Cs2SnCl4.86Br1.14
Gap: 4.03 eV

sodium chloride (NaCl)
Gap: 8.7 eV

CsSnBrCl2
Gap: 2.42 eV

Bi12O15Cl6
Gap: 2.54 eV

Cs3Bi2I6Cl3
Gap: 2.07 eV

Ba1.724H2.447Cl
Gap: 3.1 eV